Eg(La(OH)SO₄) = 5.18 eV.

Sn0.97Ni0.03O2 is known to have a band gap of approximately 3.76 eV.

The valence and conduction bands of Sr2Ni0.8Zn0.2TeO6 are separated by approximately 3.76 eV.

The band gap of LiVO₃ is about 3.1 eV.